Sb2Se1.5Te1.5 is a narrow-gap material. Its gap is about 0.09 eV.

La₃Se₄ is a metal, with no gap.

GeS0.79Se0.21 is characterized by a gap of 1.49 eV.

Cu₂BaSnSe₂S₂ has a gap of approximately 1.63 eV.

With a gap of 2.08 eV, Cs₂Ga₂Se₅ is a semiconductor.

BiCuSeO has a gap of 0.8 eV.

For Nb₃Se₁₂I, Eg = 0.2 eV.

Cs₂ZnGe₃Se₈ is a semiconductor. Its gap is 2.31 eV.

Zn0.33Cd0.67Se is a semiconductor with a gap of about 1.99 eV.

BaTiSe₃'s gap is 0.2 eV.